BaSnS2 has a wider bandgap (2.4 eV) than BiAgOS (1.5 eV). GdScS3 has a 2.1 eV bandgap. LaMo6S8 has a bandgap of 0 eV. It is a metal.